Measured properties

Experiment gives CdAl2Se4 (I-4, assuming a direct transition, at room temperature, by optical transmittance and reflectance, on a single crystal) an optical gap of 2.95 eV.
Experiments find that LuFe2O4 (R-3m, roughly, the onset of charge transfer from Fe²⁺ to Fe³⁺, at an unstated temperature, from optical transmittance, on a single crystal) has an optical gap of 0.5 eV.
Experiment gives Sn0.962B0.038O2 (P42/mnm, film, transmittance) an optical gap of 3.87 eV.
Experiments find that K2Cu2ThS4 (C2/m, at an unstated temperature, by optical spectroscopy) has an optical gap of 2.17 eV.
Experiments find that Al2.1Ga0.9Si0.00033N3 (P63mc, film, UV-visible absorption edge, 295 K) has an optical gap of 5.15 eV.
Experiment gives Zn0.985Zr0.015O (P63mc, nanostructure, UV-Vis) an optical gap of 3.36 eV.
Experiments find that WO2.58F0.42 (Pm-3m, diffuse reflectance) has an optical gap of 3.37 eV.
Experiment gives Ti0.98Fe0.02O2 (P42/mnm, film, spectroscopic ellipsometry at room temperature) an optical gap of 3.43 eV.
Experiments find that GdCrO3 (Pnma, from a Tauc plot for a direct gap, at an unstated temperature, by diffuse reflectance, on a powder) has an optical gap of 3.21 eV.
Experiments find that KBiSe2 (R-3m, at room temperature, by diffuse reflectance, on a powder) has an optical gap of 1.09 eV.
Experiments find that WSSe (R3m, film, 1 layer, micro-photoluminescence peak, 295 K) has an optical gap of 1.77 eV.
Experiment gives BaCuSF (P4/nmm, at about 300 K) an optical gap of 3.2 eV.
Experiment gives LiVCuO4 (Imma, ellipsometry on cooling, along b) an optical gap of 2.15 eV.
Experiment gives Hg2GeSe4 (I-4, at an unstated temperature, by diffuse reflectance) an optical gap of 1.17 eV.
Experiments find that Cu2CdGeSe4 (I-42m, taken as a direct gap, at 300 K, from a Tauc plot of absorption, on a single crystal) has an optical gap of 1.2 eV.
Experiments find that YTaO4 (C2/c, absorption edge from Tauc plots of polarized transmittance) has an optical gap of 5.0 eV.
Experiment gives Lu2SO2 (P-3m1, at an unstated temperature, by diffuse reflectance, on a powder) an optical gap of 4.48 eV.
Experiments find that GdAl3(BO3)4 (R32, UV transmission cut-off edge) has an optical gap of 7.08 eV.
Experiments find that NdInO3 (Pnma, powder, diffuse reflectance) has an optical gap of 4.13 eV.
Experiments find that In1.98Sn0.02O3 (Ia-3, doped, photoluminescence excitation, 300 K) has an optical gap of 3.35 eV.
Experiments find that CsSn2Br5 (I4/mcm, powder, diffuse reflectance) has an optical gap of 3.3 eV.
Experiment gives Sn0.995Co0.005O2 (P42/mnm, film, transmittance) an optical gap of 4.04 eV.
Experiments find that Mo0.6W0.4S2 (P63/mmc, 5.2 nm, A exciton peak in optical transmission) has an optical gap of 1.83 eV.
Experiments find that Si3(BiO3)4 (I-43d, transmission cut-off wavelength) has an optical gap of 4.35 eV.